Sm2Ti2O7
Bandgap: 3.5 eV

Al2SiO5
Bandgap: 9.4 eV

K3Ta3B2O12
Bandgap: 4.0 eV

Y2Ir2O7
Bandgap: 0.4 eV